The accepted value for the band gap of Mo0.91W0.09Te2 is 0.98 eV. What is the band gap of Bi2Mo0.94W0.06O6? It is about 2.56 eV.